Ce₂RhIn₈
Band-gap energy: 0 eV

HfRh₃
Band-gap energy: 0 eV

Rh₄Sn₁₃Sr₃
Band-gap energy: 0 eV

ThRh₃
Band-gap energy: 0 eV